The band gap is 2.78 eV for Cd2BiVO6 and 3.5 eV for CsZr0.5W1.5O6.